Take the energy gap of GeV4S8 (F-43m) to be 0.3 eV. E_g(In2Ge2O7) = 4.43 eV. The energy gap in Si0.046Ge0.945Sn0.009 amounts to about 0.7 eV. For Sr1.3Pb0.7GeSe4, E_g = 1.65 eV. Ge2Pd2Yb has an energy gap of 0 eV. It is a metal. It takes approximately 2.52 eV to lift an electron across the energy gap of Cd4GeS6. For Ag2GeO3, E_g = 1.8 eV. Ta5Ge3 is metallic, so its energy gap is 0 eV. Bi4Ge3O12 possesses an energy gap of around 4.1 eV. SrCdGeS4 is a semiconductor. Its energy gap is approximately 2.6 eV.